Cd₂BiVO₆ is a semiconductor with a forbidden gap of 2.78 eV.

For TbV₂BiO₈, Eg = 2.62 eV.

PbTa₂V₂O₁₁ has a 2.24 eV forbidden gap.

Eg(YbV₂BiO₈) = 2.6 eV.